Table 1. Band gap of some solids
Material	E_g (eV)
copper antimony disulfide (CuSbS2)	1.5
TiIrSb	2.4
Sb0.4Bi0.6SeI	1.34
SrCu2Sb2	0
trisodium antimonide (Na3Sb)	1.1
trirubidium antimonide (Rb3Sb)	1.0
cesium antimonide	1.6
chromium antimony trisulfide (CrSbS3)	0.9
cesium antimony iodide (Cs3Sb2I9)	2.04
chromium monoantimonide (CrSb)	0